Consider RuGa₂, which has a forbidden gap of 0.42 eV. For Ba₄Ga₄SnSe₁₂, Eg = 2.16 eV. Zinc gallium telluride has a forbidden gap of about 1.35 eV. The conduction band of Zn₃Ga₂Te₆ lies around 1.53 eV above its valence band. For UPd₂Ga, the forbidden gap is zero. Another example is Sr₂GaSbO₆, with a forbidden gap of 3.83 eV.